Reported measurements

When CdS (P63mc) is measured, the elastic constant C13 is 46.38 GPa. Researchers measured Mo5Si3 (I4/mcm) and found that its elastic constant C13 is 140 GPa. Researchers measured As (R-3m, 295 K) and found that its elastic constant C13 is 62.3 GPa. Researchers measured Ti3Al (P63/mmc) and found that its elastic constant C13 is 61.2 GPa. Researchers measured Y (P63/mmc) and found that its elastic constant C13 is 20 GPa. When Ge3Pb5O11 (P3, 298 K) is measured, the elastic constant C13 is 18.9 GPa. When AlPO4 (P3121) is measured, the elastic constant C13 is 14.6 GPa. When CdS (P63mc) is measured, the elastic constant C13 is 51 GPa. When Si3N4 (P63/m) is measured, the elastic constant C13 is 127 GPa. When Er (P63/mmc, 295 K) is measured, the elastic constant C13 is 22.6 GPa. Researchers measured GeO2 (P42/mnm) and found that its elastic constant C13 is 187.4 GPa. When CrSi2 (P6222, hexagonal C40) is measured, the elastic constant C13 is 82.6 GPa.